SrSiN2 has a gap of about 4.2 eV. The gap of pentamolybdenum trisilicide (Mo5Si3) is 0 eV, as it is metallic. The gap is 3.93 eV in Na2Ga2SiS6, against 0.75 eV in Mg2Ge0.4Si0.6.